The band gap is 0.97 eV for Ag8SiSe6, 2.0 eV for Sr2GeSe4, 2.38 eV for TlInGe2Se6, 1.45 eV for Cs2SnAs2Se9, 2.5 eV for Li2ZnGeSe4 and 1.63 eV for Ba2GaSe4.